Measured properties

compound	value (experimental) [A^3/atom]
Ru (P63/mmc, powder): Volume per atom of hcp Ru with 33 at.% of the Ru replaced by Ir, at ambient conditions; larger than the 13.575 A^3 per atom quoted for pure Ru	13.77
BaSi2 (Pnma): Volume per atom of BaSi2 in the trigonal P-3m1 (EuGe2-type) phase at ambient pressure, smaller than the 28.99 A^3 per atom of the orthorhombic Pnma phase	25.21
Zr (Im-3m, polycrystal, 295 K): Volume per atom of bcc (beta) Zr compressed to 36.0 GPa at room temperature, just above the pressure at which the bcc phase forms	17.514
Y (Im-3m): Volume per atom of the Fddd phase of yttrium (oF16), measured under 102 GPa	15.27
Sb (Im-3m, 295 K): Volume per atom of body-centred cubic antimony (Sb-III) compressed to 28 GPa at room temperature, from the experimental equation of state	20.54
Zr (Im-3m, polycrystal, 295 K): Volume per atom of bcc (beta) Zr compressed to 69.9 GPa at room temperature (down from 17.514 A^3 at 36.0 GPa)	15.132